formula & method & value [MHz] \\
\hline
KZnF3 (Pm-3m): Isotropic fluorine superhyperfine constant As (uncertainty 5 MHz) of the Jahn-Teller elongated CuF6 unit of dilute Cu2+ on the Zn site of KZnF3 at low temperature, a measure of the spin transferred to the equatorial F 2s orbitals & experiment & 183 \\